[measured] Mn3Ga (P63/mmc, polycrystal, 5 K): Saturation moment at 5 K per Fe atom of hexagonal Fe2.9Ga, the end member in which Fe replaces all the Mn (not Ga) of Mn2.9Ga: value = 2.02 muB per transition-metal atom